CuCl has a 3.4 eV band gap.

Consider RhSeCl, which has a band gap of 1.4 eV.

For Rb2SnBr3Cl3, Eg = 3.14 eV.

The band gap in CuTeCl amounts to 1.4 eV.

WO2Cl2 has a band gap of 2.8 eV.

Hg4BiS2Cl5 is a semiconductor whose band gap is about 2.52 eV.